Some typical values of the energy gap are 2.48 eV for NaInS0.5Se1.5, 3.6 eV for Gd2SeO2, 1.34 eV for Sb0.4Bi0.6SeI, 1.45 eV for Ba2As2Se5, 0.68 eV for TlFeSe2 and 2.88 eV for BaGa2SiSe6.